BaCu3InS4 (E_g = 2.02 eV) is a semiconductor.

With a gap of approximately 2.0 eV, HgIn2S4 is a semiconductor.

Ga0.6In1.4Se3 is a semiconductor with a gap of about 2.09 eV.

E_g(InSb) = 0.17 eV.

The conduction band of In4SnSe4 lies about 1.6 eV above its valence band.

For Zn2InGaO5, E_g = 3.23 eV.